CePd₂Al
Forbidden gap: 0 eV

cerium monosulfide (CeS)
Forbidden gap: 0 eV

CePtAl₃
Forbidden gap: 0 eV

Ce₃PtIn₁₁
Forbidden gap: 0 eV